The conduction band of Ge2SeS lies around 1.28 eV above its valence band. What is the band gap of CoGeY? It has none, as it is a metal. Zinc germanium nitride's band gap is approximately 3.3 eV. What is the band gap of Tl2GeSe3? It is about 1.7 eV.